Band gap
- Cs2Te: 3.3 eV
- CsPb2Cl3.57Br1.43: 4.1 eV